It takes 2.12 eV to lift an electron across the band gap of CsZnAgS2.

AgTe's band gap is 0.73 eV.